| composition | value [muB], measured |
|---|---|
| Fe (Im-3m): Local magnetic moment on a dilute Co solute atom in bcc iron, uncertainty 0.1 muB (positive means parallel to the Fe moments) | 1.9 |
| Mn2AlB2 (Cmmm, powder, 1.6 K): Ordered moment per Mn atom at 1.6 K in the antiferromagnetic state, with propagation vector (0,0,1/2): spins alternate along the short c axis and point along a or b | 0.71 |